| Material | $E_g$ (eV) |
|---|---|
| CdSnSCl₂ | 2.87 |
| Au₅Sn | 0 |
| AgIn0.95Sn0.05O2 | 2.05 |
| Na₂SrSnS₄ | 3.12 |
| stannic sulfide (SnS₂) | 2.2 |
| URuSn | 0 |